For Lu0.5Ho0.5VO4, the bandgap is 3.68 eV. For Ti0.997V0.003O2, Eg = 3.16 eV.